Laboratory data

According to lab measurements, Zn3Ga2Te6 (F-43m, handbook value, 300 K) has a band gap of 1.5 eV.

In the laboratory, ZnIn2Se3.2Te0.8 (I-42m, film, optical absorption) shows a band gap of 1.6 eV.

According to lab measurements, Cu3BiS3 (P212121, film, orthorhombic, optical absorption) has a band gap of 1.7 eV.

In the laboratory, NaSnAsS4 (Pnnm, powder, diffuse reflectance) shows a band gap of 2.2 eV.

According to lab measurements, CrSbSe3 (Pnma, polycrystal, resistivity against temperature) has a band gap of 0.7 eV.

According to lab measurements, TmCrO3 (Pnma, powder, UV-Vis diffuse reflectance) has a band gap of 3.3 eV.

According to lab measurements, LiCu3TiS4 (P-43m, powder, diffuse reflectance) has a band gap of 2.2 eV.

In the laboratory, CuInS0.7Se1.3 (I-42d, nanostructure, absorption edge of a dispersion in toluene) shows a band gap of 1.1 eV.

In the laboratory, TiO2 (I41/amd, anatase) shows a band gap of 3.2 eV.

In the laboratory, AlSb (F-43m, 27 K) shows a band gap of 1.7 eV.

In the laboratory, Mg2Ge (Fm-3m, polycrystal) shows a band gap of 0.5 eV.

In the laboratory, Al0.28In0.04Ga0.68N (P63mc, room-temperature ellipsometry, in the basal plane) shows a band gap of 3.7 eV.

According to lab measurements, ZnSb (Pbca) has a band gap of 0.5 eV.

In the laboratory, NaInS1.5Se0.5 (R-3m, optical reflectance) shows a band gap of 2.9 eV.

According to lab measurements, Sn0.6Ca0.4Se (Fm-3m, film) has a band gap of 1.4 eV.

In the laboratory, PbFe0.5Nb0.5O3 (Cm, ceramic, perovskite) shows a band gap of 2.7 eV.